Cupric tungstate (CuWO4) is a semiconductor with a band gap of about 2.3 eV. RhW is metallic, so its band gap is 0 eV. La3WO6Cl3 exhibits a band gap of around 3.84 eV. W3Re is a metallic conductor, and has no band gap. For W3Si, the band gap is zero. For pentatungsten trisilicide, the band gap is zero. Barium calcium tungsten oxide exhibits a band gap of about 3.6 eV. Tungsten diselenide has a band gap of 1.2 eV. $E_g$(lanthanum tungsten nitride (LaWN3)) = 1.2 eV. It takes 2.67 eV to lift an electron across the band gap of calcium pyrovanadate.